Some typical values of the gap are 1.69 eV for Cu2PbSiS4, 0.93 eV for Cu2Sn3S7, 0.14 eV for tantalum trisulfide, 3.6 eV for ZnTm2S4, 0.7 eV for palladium disulfide (PdS2) and 3.7 eV for ZnCaOS.